RbZnAgS2 is a semiconductor with a band gap of 2.05 eV.

The conduction band of AgGaGe2Se6 lies 2.15 eV above its valence band.

What is the band gap of Cu0.8Ag0.2In5S8? It is around 1.34 eV.

The valence and conduction bands of Ag2CrO4 are separated by 1.8 eV.